| Crystal | E_g (eV) |
|---|---|
| CdHgC4(SN)4 | 3.27 |
| La2C3 | 0 |